For BaCoSO, Eg = 1.3 eV. For lithium hexatitanate (Li2Ti6O13), the band gap is 3.52 eV. The band gap is 4.05 eV in Sr2Ni0.2Zn0.8TeO6, against 3.27 eV in terbium chromite (TbCrO3). Diiron trioxide (Fe2O3) has a band gap of around 2.2 eV. The band gap of BiAgOS is approximately 1.5 eV. With a band gap of 3.88 eV, rubidium lanthanum tantalate (RbLaTa2O7) is a wide-gap material. Distrontium iridium tetroxide (Sr2IrO4) is known to have a band gap of around 0.62 eV. BaZn(TeO3)Cl2 is a wide-gap material. Its band gap is 4.48 eV. Take the band gap of bismuth oxide bromide (BiOBr) to be 2.75 eV.